## EuIr2Si2 (I4/mmm)
Measured results
plasma energy: 3 eV

## TiN (Fm-3m, at room temperature, by spectroscopic ellipsometry, on a polycrystalline film)
Measured results
plasma energy: 7.75 eV